| Material | E_g (eV) |
|---|---|
| MgSrSnSe4 | 1.8 |
| K4GeSe4 | 2.46 |
| Cu2CdGeS1.6Se2.4 | 1.61 |
| Cu2GeS1.2Se1.8 | 1.26 |
| SbSeI | 1.7 |
| Tl2Hg3Se4 | 1.57 |
| RhSe2 | 0.6 |
| Cu2CdGeS0.8Se3.2 | 1.45 |
| YbMo6Se8 | 0 |
| Ag2In2GeSe6 | 1.55 |